Ti0.995V0.005O2's gap is 3.21 eV.

The gap of V3Au is 0 eV, as it is metallic.

The gap of OsV3 is 0 eV, as it is metallic.

The gap of VN0.80 is 0 eV, as it is metallic.